By experiment, one obtains for CoBr2 (P-3m1) a unit cell of a = 3.69 Å.

Measurements on SiC (P3m1) yield a unit cell of a = 3.079 Å, c = 25.183 Å, 10.34 Å³ per atom.